Na₆Cd₇S₁₀ has a gap of around 2.62 eV. The gap of NaSbSe₂ (1.3 eV) is narrower than that of NaBr (7.5 eV). The accepted value for the gap of Na₂La₂Ti₃O₁₀ is about 3.5 eV. For Na₈Eu₂(Ge₂S₆)₂, the gap is 2.15 eV. For Na₂CaV₄O₁₂, the gap is 2.92 eV. Another example is Na₃Sn₂ClF₆, with a gap of around 3.88 eV. The gap of C₄H₄N₆O₅ is about 2.45 eV. Another example is Li₃AlN₂, with a gap of around 4.4 eV. Another example is Zn₂PN₃, with a gap of 3.7 eV.